CdP2 has a band gap of 2.02 eV. ZnSnP2 (chalcopyrite) is known to have a band gap of 1.66 eV. WP is metallic, so its band gap is 0 eV. Th3P4 possesses a band gap of 0.43 eV. CuP2 is a semiconductor with a band gap of 1.55 eV. PdPAs has a band gap of about 0.45 eV. The valence and conduction bands of BaSn(PO4)2 are separated by about 3.65 eV. As0.41P0.59's band gap is around 0.19 eV. Cd3PCl3 is characterized by a band gap of about 2.7 eV. $E_g$(Cs4GeP4S12) = 3.1 eV.